Consider NiC₂(SN)₂, which has a band gap of 2.5 eV.

The conduction band of gallium(III) nitride (GaN) lies about 3.4 eV above its valence band.